| Compound | $E_g$ (eV) |
|---|---|
| ruthenium ditelluride | 0.25 |
| Hg₂TeBr₃ | 2.03 |
| GeBi₄Te₇ | 0.21 |
| bismuth telluride | 0.15 |
| Bi₂Te₂Se | 0.3 |
| dilanthanum tritelluride | 1.4 |
| dialuminum tritelluride | 2.5 |
| PbTe0.55Se0.35S0.1 | 0.32 |
| PbIn₆Te₁₀ | 1.08 |
| AgTe | 0.73 |